Take the band gap of Ca₃Al₂Ge₃O₁₂ to be approximately 6.0 eV.

The accepted value for the band gap of RbH₃(SeO₃)₂ is 4.84 eV.

LiMgVO₄ ($E_g$ = 3.43 eV) is a wide-gap material.

LaSbSe₂O is a semiconductor with a band gap of approximately 1.0 eV.

Take the band gap of Ba₃Fe₂O₅Cu₂S₂ to be 1.03 eV.

Potassium bismuthate is a semiconductor with a band gap of about 2.04 eV.

CuNb₃O₈ has a band gap of 1.3 eV.

How wide is the band gap in Li0.016Ni0.984O? It's 3.85 eV.

Take the band gap of zirconium vanadate (ZrV₂O₇) to be approximately 2.05 eV.

Yttria ($E_g$ = 5.6 eV) is an insulator.